| Crystal | $E_g$ (eV) |
|---|---|
| EuScCuS₃ | 1.63 |
| CuCr₂Se₄ | 0 |
| CsCuZrS₃ | 1.42 |
| Cu₂PbSiS₄ | 1.69 |
| La₅Ti₂CuS₅O₇ | 1.9 |
| RbCu₂VS₄ | 1.45 |
| Al₂Cu | 0 |
| copper antimony disulfide | 1.5 |
| copper antimony diselenide | 1.1 |
| Cu2CdGeS2.4Se1.6 | 1.75 |